Measured properties

composition	value (experimental) [MPa/K]
MgF2 (P42/mnm): Clapeyron slope dP/dT of the boundary between rutile-type and CaCl2-type MgF2, between 300 and 700 K; positive means the transition pressure rises with temperature	8.7